| Compound | Eg (eV) |
|---|---|
| Cr5B3 | 0 |
| TbCrO3 | 3.27 |
| ZnCr2Se4 | 1.28 |
| Cr | 0 |
| FeCr2O4 | 2.5 |
| Cr3B2 | 0 |